| Compound | $E_g$ (eV) |
|---|---|
| C22H14 (P-1) | 1.78 |
| C16H24Cl4CuN2 | 2.53 |
| Cu6Si6O24H12 | 3.8 |
| C6H6 | 8.0 |
| SiH0.8O0.1Cl0.1 | 2.53 |
| H2 | 15.0 |